Table 2. Band gap of some solids
Material	$E_g$ (eV)
AgIn0.95Sn0.05O2	2.05
CZTSe (Cu2ZnSnSe4)	1.0
Nb6Sn5	0
Tl0.9In0.9Sn0.1Se2	1.66